The bandgap is 4.6 eV for La3TaO7, 3.84 eV for Sr2TaInO6, 0 eV for TaSi2 and 4.1 eV for K3Ta3Si2O13.